Y2SiO5 is an insulator with a band gap of 6.69 eV.

Another example is SiO2, with a band gap of 9.0 eV.